- CeSc0.88Sb (I4/mmm, 300 K): unit cell (measured) a = 4.454 Å, c = 16.51 Å
- Bi2O2(OH)(NO3) (Pna21, ordered orthorhombic polymorph II, Pna21 setting, 100 K): unit cell (measured) a = 5.385 Å, b = 5.368 Å, c = 17.051 Å